Cd4SiSe6 has a 1.95 eV forbidden gap. Another example is CsAgPSe3, with a forbidden gap of around 2.55 eV.